Experimental results

compound, source, Debye temperature [K]
"Re7Nb3 (I-43m, cubic alpha-Mn structure, calorimetric)", experimental, 294
"ZnS (F-43m, calorimetric)", experimental, 339
"KMnF3 (Pm-3m, elastic, 295 K)", experimental, 418
"SrIr2 (Fd-3m, calorimetric)", experimental, 180
"ReMo4 (Im-3m, calorimetric)", experimental, 421
"PuPt2In7 (I4/mmm, from a fit between 7 and 13 K, from the heat capacity, on a single crystal)", experimental, 174
"Ta4CoSi (P4/mcc, polycrystal, calorimetric)", experimental, 346
"Mo4Ga20Sb (I4/m, powder, tetragonal Mo4Ga21 type, calorimetric)", experimental, 287
"NbO2 (I41/a, elastic, 295 K)", experimental, 591
Be (P63/mmc), experimental, 1440
"ThPt4Ge12 (Im-3, polycrystal, calorimetric)", experimental, 260
"Pb0.1Sn0.9Se0.1Te0.9 (Fm-3m, elastic)", experimental, 192
"SnAs (Fm-3m, calorimetric)", experimental, 204
"Li3N (P6/mmm, alpha, hexagonal, calorimetric)", experimental, 670
"PbTe (Fm-3m, rocksalt, calorimetric)", experimental, 168
"IrTe2 (C2, from the heat capacity, on a single crystal)", experimental, 213
"LaNi2Ge2 (I4/mmm, ceramic, ThCr2Si2-type body-centred tetragonal, calorimetric)", experimental, 297
"ZnSb2O6 (P42/mnm, ceramic, tetragonal trirutile, calorimetric)", experimental, 539
"SrGd2Al2O7 (I4/mmm, 95.5% dense, elastic)", experimental, 590
"LuAgGe (P-62m, hexagonal AlNiZr-type (ordered Fe2P), calorimetric)", experimental, 300
"Y5Rh6Sn18 (I41/acd, polycrystal, calorimetric)", experimental, 200
"URu3B2 (P-3, calorimetric)", experimental, 249